For Pb0.83Sn0.17Se, Eg = 0.11 eV.

NaYbSe2 is a semiconductor. Its gap is 1.9 eV.

The conduction band of barium monoselenide (BaSe) lies about 3.7 eV above its valence band.

With a gap of 2.5 eV, manganese(II) selenide is a semiconductor.

SrZnSiSe4 is characterized by a gap of 1.93 eV.

MnCu2GeSe4 possesses a gap of approximately 1.48 eV.

The gap of SnSe0.9Te0.1 (0.76 eV) is narrower than that of SnS1.4Se0.6 (1.65 eV).

CsInSe2 possesses a gap of approximately 2.81 eV.

How wide is the gap in Tl2Ge2Se5? It's approximately 2.0 eV.